AgBi(PS3)2 is characterized by a band gap of 1.7 eV. The band gap in SnP2S6 amounts to 2.3 eV. Another example is Cu2Ga2.4ZnS5.6, with a band gap of 2.3 eV. ZnPS3 is a wide-gap material with a band gap of 3.4 eV. The band gap of Ag2GeS3 is 1.98 eV. What is the band gap of ErMo6S8? It has none, as it is a metal.